AlCr4CuS8 (F-43m, polycrystal): Slope of the antiferromagnetic ordering (Néel) temperature with hydrostatic pressure, dTN/dP, from 0 to 600 MPa; positive means TN rises under compression, from 20 K at ambient pressure | lab-measured | value 0.53 K/kbar
Cr3Te4 (C2/m): Change of the ferromagnetic Curie temperature per kbar of hydrostatic pressure up to 5 kbar, from resistivity, in Cr3Te4 quenched from 1000 C; negative means compression lowers it. Hydrostatic compression, not biaxial strain | lab-measured | value -6.3 K/kbar
AlSb (F-43m): change of the melting point per unit of pressure, dT/dP (negative: pressure lowers it), from a melting curve followed to some tens of kbar; provisional | lab-measured | value -6.9 K/kbar